It takes around 10.4 eV to lift an electron across the band gap of lithium strontium hexafluoroaluminate.

Li0.2Na0.8AsSe2 is a semiconductor. Its band gap is 1.57 eV.

The accepted value for the band gap of lithium cesium molybdate is about 4.2 eV.

The band gap in Li2PbSiS4 amounts to 2.51 eV.

Lithium gallium disulfide (LiGaS2)'s band gap is about 4.15 eV.

Barium lithium fluoride (LiBaF3) (Eg = 9.8 eV) is an insulator.

With a band gap of about 2.31 eV, lithium gallium telluride is a semiconductor.

Lithium hexathiohypodiphosphate (Li4P2S6) has a band gap of 3.74 eV.

Lithium magnesium nitride (LiMgN)'s band gap is around 3.3 eV.

For Li6PS5Cl, the band gap is 3.88 eV.